Ga0.6In0.4As is characterized by a band gap of 0.9 eV.

FeAsS is known to have a band gap of 0.78 eV.

YbFe2Al10 has a band gap of 0 eV. It is a metal.

FeSe2's band gap is around 0.9 eV.

FeGa5U is a metal, with no band gap.

Another example is CdFe2O4, with a band gap of 2.3 eV.

TlFeSe2 is a semiconductor. Its band gap is 0.68 eV.

BaFe2As2 has a band gap of 0 eV. It is a metal.

FeGa2.466Al0.534 has a wider band gap (0.35 eV) than FeP4 (0.32 eV).